Experimental results

| composition | unit cell, lab-measured |
|---|---|
| KBa4Bi3O (I4/mcm, 293 K) | a = 8.967 Å, c = 16.664 Å, 37.22 Å³ per atom |
| Li3InP2 (I41/acd) | a = 12.007 Å, c = 23.916 Å |
| U (Im-3m) | a = 3.542 Å, 22.22 Å³ per atom |
| Cu3As0.3Sb0.7S4 (I-42m, 293 K) | a = 5.353 Å, c = 10.652 Å |
| C6H9N5Pd (P-1, 150 K) | a = 6.906 Å, b = 7.371 Å, c = 8.784 Å |
| Zn0.97Cu0.03WO4 (P2/c) | a = 4.698 Å, b = 5.719 Å, c = 4.931 Å |
| VNbTa (Im-3m) | a = 3.229 Å |
| Zr5GaSn3 (P63/mcm) | a = 8.66 Å, c = 5.879 Å, 21.21 Å³ per atom |
| EuMnPF (P4/nmm, 293 K) | a = 4.029 Å, c = 8.95 Å, 18.16 Å³ per atom |
| Y10Co3In10 (Pbam, powder) | a = 25.469 Å, b = 23.988 Å, c = 3.606 Å |
| LaFeGe3 (I4mm, 300 K) | a = 4.368 Å |
| CePd2As2 (I4/mmm, powder, ThCr2Si2-type tetragonal, 300 K) | a = 4.268 Å |
| C6H9N4O3 (P-1, 294 K) | 9.40 Å³ per atom |
| ZnTe (P63mc) | a = 4.27 Å, c = 6.99 Å, 27.59 Å³ per atom |
| Pr3Co13B2 (P6/mmm) | c = 10.685 Å |
| LiBeBO3 (P-1, 293 K) | 8.54 Å³ per atom |